YbPdCu4
Band gap: 0 eV

YbCu2Si2
Band gap: 0 eV

ytterbium manganite (YbMnO3)
Band gap: 1.35 eV

CdYb2S4
Band gap: 2.5 eV

ytterbium arsenide
Band gap: 0 eV

ytterbium monotelluride
Band gap: 1.8 eV